Li3Ge3Se6
Band gap: 2.08 eV

dilithium carbonate
Band gap: 7.5 eV

Li2PbGeS4
Band gap: 2.41 eV

LiSn
Band gap: 0 eV

LiIn2CuSe4
Band gap: 1.5 eV

lithium aluminum selenide
Band gap: 3.6 eV